UNi2Ge2 is a metal, with no bandgap.

ZrNi2Al has a bandgap of 0 eV. It is a metal.

For HfNi2Al, the bandgap is zero.

CaNi2 is a metal, with no bandgap.

What is the bandgap of lanthanum pentanickel? It has none, as it is a metal.

U3Ni3Sb4's bandgap is around 0.27 eV.

The conduction band of copper(II) tetracyanonickelate (CuNi(CN)4) lies 2.7 eV above its valence band.

Ni3Sn is metallic, so its bandgap is 0 eV.

InNi3 is a metal, with no bandgap.

It takes 21.58 eV to lift an electron across the bandgap of neon (Ne).